The valence and conduction bands of copper metaborate are separated by approximately 4.0 eV.

It takes 1.65 eV to lift an electron across the band gap of Cu₃HoS₃.

Copper iron tin sulfide is a semiconductor with a band gap of 1.5 eV.

For CuTh₂, the band gap is zero.